The energy gap in MgY₂S₄ amounts to 2.38 eV. Li₂BaGeS₄ possesses an energy gap of 3.66 eV. K₂ZnS₂ possesses an energy gap of 3.9 eV. For La₂S₃, E_g = 2.8 eV.